Nb3Br8
Band gap: 0.37 eV

K2TeBr6
Band gap: 2.17 eV

Cd2Hg2Br2S2
Band gap: 2.41 eV

CsPb2Cl1.77Br3.23
Band gap: 3.91 eV

Cs2SnBr4.25Cl1.75
Band gap: 3.33 eV

SbSeBr
Band gap: 1.84 eV

AgBr
Band gap: 2.6 eV

SbSBr
Band gap: 2.22 eV

Pb3Se2Br2
Band gap: 1.48 eV

Cs3Bi0.96Sb1.04Br9
Band gap: 2.47 eV